Values from experiment

- ZnGeN2 (Pna21, powder): Long in-plane lattice constant (b in standard Pna21) of ZnGeN2 with Zn and Ge fully ordered in the Pna21 pattern, grown at 914 C; ordering lengthens it from 6.383 A in disordered material grown at 758 C: value (measured) 6.45 A
- FeSe2 (Pnnm): Lattice constant a (Pnnm) under 8.1 GPa at room temperature (4.801 A at ambient pressure): value (measured) 4.698 A
- LaOF (R-3m, powder): Nearest F-F distance in tetragonal P4/nmm LaOF at room temperature, longer than the 2.768 A refined for rhombohedral R-3m LaOF in the same work: value (measured) 2.8883 A
- NiSi (Pmmn, polycrystal, 295 K): Lattice constant c (the longest axis) of Pmmn NiSi under 17.7 GPa of quasi-hydrostatic pressure at room temperature, down from 4.701 A at zero pressure: value (measured) 4.609 A
- Pd (Fm-3m, 300 K): Cubic lattice constant a of fcc Pd compressed to 29.6 GPa at 300 K (quasi-hydrostatic, KCl medium): value (measured) 3.751 A
- InN (P63mc, film): Mean In-In second-neighbour distance with 22.2% of the In in InN replaced by Ga (uncertainty 0.02 A; 3.52 A in pure InN): value (measured) 3.45 A
- InN (P63mc, film): Mean Ga-In second-neighbour distance, seen from Ga, with 22.2% of the In in InN replaced by Ga (uncertainty 0.03 A; In-In is 3.52 A in pure InN): value (measured) 3.42 A
- NbAs (I41md, powder, 295 K): Lattice constant c of tetragonal NbAs under a pressure of 26 GPa at room temperature, down from 11.677 A at 0.47 GPa: value (measured) 11.206 A
- NiO (Fm-3m): Lattice constant (a = c) of unstrained bulk NiO, the zero-strain reference for (001) films under biaxial tension on MgO: value (measured) 4.178 A
- SnO2 (Pa-3, powder): Cubic lattice constant a of pyrite-type (Pa-3) SnO2 held at 38 GPa and room temperature (absolute value; down from 4.9052 A at 28.8 GPa): value (measured) 4.8728 A
- BaTiO3 (R3m, film): Out-of-plane lattice spacing of the BaZrO3 layers in a (001) BaTiO3/BaZrO3 superlattice of period 6.6 nm (64% BaZrO3 by thickness) at room temperature; longer than bulk BaZrO3's 4.192 A because the layers are compressed in plane: value (measured) 4.24 A
- RuO2 (P42/mnm, nanostructure): Approximate Ru-O distance (the host's bond, not Er-O) in Er-doped rutile RuO2 nanoparticles made with a nominal Er:Ru atomic ratio of 1:10, from the first-shell peak of the Ru K-edge EXAFS; reported as longer than in undoped RuO2: value (measured) 1.98 A